How wide is the energy gap in ZnBaOS? It's about 3.9 eV.

For BiAgOS, $E_g$ = 1.5 eV.

The accepted value for the energy gap of Li6PS5I is about 3.91 eV.

FeS is a narrow-gap material. Its energy gap is approximately 0.1 eV.

The conduction band of CsZnAgS2 lies about 2.12 eV above its valence band.

What is the energy gap of HfS2? It is 1.96 eV.